CuInGeSe4 is characterized by a gap of 1.26 eV.

Take the gap of HfSe3 to be 1.02 eV.

For MnPSe3, the gap is 2.27 eV.

CuSeO3 is known to have a gap of around 3.9 eV.

Li2HgSnSe4 is characterized by a gap of 1.93 eV.

The conduction band of CsZnErSe3 lies about 2.63 eV above its valence band.